The accepted value for the gap of CuAl0.75Ga0.25O2 is 3.17 eV. For BaBi4Ti4O15, Eg = 3.3 eV. CrO3 is known to have a gap of 2.0 eV. It takes 1.5 eV to lift an electron across the gap of BaFe2(PO4)2. CrFeO3 (Eg = 1.67 eV) is a semiconductor. V2PO5's gap is around 0.48 eV.